compound & method & unit cell \\
\hline
C12H16CoN2O8 (Imm2, 298 K) & experiment & a = 9.4 Å, b = 10.29 Å, c = 7.18 Å, 8.9 Å³ per atom \\
CsYTe3O8 (R-3, 298 K) & experiment & a = 7.38 Å, c = 28.93 Å, 17.5 Å³ per atom \\